The band gap is 0 eV for Cr2B, 1.56 eV for B (β-rhombohedral), 2.34 eV for BaBiBS4, 2.0 eV for BP, 3.45 eV for YSeBO2 and 0 eV for OsB2.